Experimental results

## CaF2 (Fm-3m, 295 K): Bridgman parameter -(d ln kappa / d ln V) at room temperature, measured under hydrostatic pressure up to 1 GPa (isotropic volume strain, not biaxial strain). Positive means the thermal conductivity rises on compression, here by about 9.2% for each 1% decrease in volume
Experimental results
value: 9.2 1

## PbS (Fm-3m, powder): Pressure derivative dB/dP of the bulk modulus of rock-salt PbS under hydrostatic pressure, from a Birch-Murnaghan fit with B0 = 51.0 GPa (positive: stiffens on compression)
Experimental results
value: 4.3 1

## BaTiO3 (P4mm, powder, 290 K): Pressure derivative of the bulk modulus, B' = dB/dP, of tetragonal BaTiO3 at 290 K, from a third-order Birch-Murnaghan fit (B0 = 122 GPa) between 0 and about 2.6 GPa; uncertainty 2; positive means it stiffens under hydrostatic pressure
Experimental results
value: 7 1

## CaTe (Fm-3m): Pressure derivative of the bulk modulus, B0' = dB/dP at zero pressure, of rock-salt CaTe, from its measured equation of state with B0 = 42 GPa (positive means it stiffens under compression)
Experimental results
value: 4.3 1

## Cu (Fm-3m, 300 K): Fractional change of resistivity per unit elastic strain, (dρ/ρ)/dε, of a copper wire 0.105 mm in diameter under uniaxial (not biaxial) tension, with the current along the pull and the change of shape taken off; positive means that stretching raises the resistivity
Experimental results
value: 1.4 1

## TiN (Fm-3m): Mode Grüneisen parameter, -dln(frequency)/dln(volume), of the Raman band assigned to longitudinal acoustic (LA) phonons, on compression up to about 60 GPa (positive: frequency rises with pressure); uncertainty 0.15
Experimental results
value: 0.54 1

## Fe85Si15 (Im-3m, bcc, 300 K): pressure derivative of K0T
Experimental results
value: 5.26 1

## Zn (P63/mmc): Initial mode Grüneisen parameter, -dln(frequency)/dln(volume), of the Raman-active E2g phonon of zinc under pressure (all-round compression, not uniaxial stress); positive means the mode stiffens on compression
Experimental results
value: 3 1

## Ru (P63/mmc, powder): Axial ratio c/a (the ratio itself, not a change) of hcp Ru with 7.64 at.% of the Ru replaced by Pd (by chemical analysis), Pd-saturated at 1000 °C and quenched
Experimental results
value: 1.5837 1

## FeSb2 (Pnnm, powder, marcasite): B', Birch-Murnaghan fit
Experimental results
value: 5 1

## CoCrFeAl (Im-3m, disordered bcc, ferromagnetic, 300 K): K0', Vinet fit to hydrostatic decompression 0-43 GPa
Experimental results
value: 4.26 1

## KCl (Fm-3m): Elasto-optic constant p11 at 10.6 micrometres: change of 1/n^2 for light polarised along a cube axis per unit strain along that axis (tensile strain positive; a positive value means stretching lowers the refractive index)
Experimental results
value: 0.2 1

## CaS (Fm-3m): Pressure derivative of the bulk modulus, dB/dP at zero pressure, of rock-salt CaS, from an equation-of-state fit with B0 = 64 GPa (positive means it stiffens under pressure)
Experimental results
value: 4.2 1

## BN (P63/mmc, powder, hexagonal layered, AA' stacking, 300 K): K0', third-order Birch-Murnaghan, 0-9.5 GPa
Experimental results
value: 11.4 1

## CoSb3 (Im-3, 293 K): Larger of the two free fractional coordinates of Sb (24g site) under a pressure of 19.6 GPa at 293 K, slightly down from 0.3351 at 0.1 GPa in the same run
Experimental results
value: 0.3341 1

## Eu(SiIr)2 (I4/mmm, (001) face): Mean Eu valence at low temperature in the first buried Eu layer (fifth atomic layer) under the Eu-terminated (001) cleavage face of a bulk EuIr2Si2 crystal, against 2 in the topmost Eu layer and about 2.8 in the interior (2 is magnetic 4f7, 3 is non-magnetic 4f6; uncertainty 0.07)
Experimental results
value: 2.77 1

## La2O3 (P-3m1, powder): Pressure derivative dB/dP of the bulk modulus of A-type La2O3 at zero pressure, positive meaning stiffening under pressure (equation of state with B0 = 113 GPa)
Experimental results
value: 6 1

## AlF3 (R-3c, powder, 295 K): Fluorine fractional coordinate x, site 18e (x, 0, 1/4), when compressed to 18.3 GPa (0.4275 at zero pressure; a smaller x means more rotation of the AlF6 octahedra)
Experimental results
value: 0.364 1

## As2S3 (P21/c, powder, monoclinic alpha (orpiment), 300 K): B0', third-order Birch-Murnaghan fit up to 10 GPa
Experimental results
value: 8.9 1

## Te2Pd (P-3m1, powder): Pressure derivative of the bulk modulus, dB/dP at zero pressure (positive means stiffening), from a Birch-Murnaghan fit below 8 GPa at room temperature (helium medium, B0 = 59 GPa)
Experimental results
value: 7 1

## Mg2SiO4 (Pnma, olivine, 300 K): isothermal K0', third-order Birch-Murnaghan fit to P-V data
Experimental results
value: 4 1

## CaF2 (Fm-3m, 295 K): Bridgman parameter g = -(d ln kappa / d ln V) at constant temperature, from hydrostatic pressure up to 1 GPa at room temperature; positive means the thermal conductivity rises on compression
Experimental results
value: 9.2 1

## CuSbS2 (Pnma): Pressure derivative of the bulk modulus, K' = dK/dP, of Pnma CuSbS2 (positive: stiffens under pressure), from a third-order Birch-Murnaghan fit over 0 to 10.7 GPa with K0 = 49 GPa; uncertainty 0.9
Experimental results
value: 6.9 1

## C10H8 (P21/c): Mode Grüneisen parameter -dlnν/dlnV of the intermolecular Raman mode at 126 cm-1 (ambient), from its shift under pressure; positive = stiffens on compression
Experimental results
value: 2.9 1